Table 5. Band gap of some solids
Material	Eg (eV)
uranium antimonide	0
InAs0.4Sb0.6	0.1
BaGa₂Sb₂	0.35
TlSbSe₂	0.82
Ba₂FeSbS₅	0.95
platinum diantimonide	0.1
lanthanum diantimonide (LaSb₂)	0
Sn₂SbS₂I₃	1.5
trisodium antimonide	1.1
KSnSb	0.54